Ti₃GeC₂ is metallic, so its forbidden gap is 0 eV. How wide is the forbidden gap in Ti0.77Ge0.23O2? It's around 3.03 eV.